Measured properties

Ag2Nb4O11 (R3c, powder, UV-visible diffuse reflectance) by measurement -> smallest direct gap 3.3 eV